Going from ZnBaOS to Zn4B6O12Se, the band gap rises from 3.9 eV to 4.42 eV.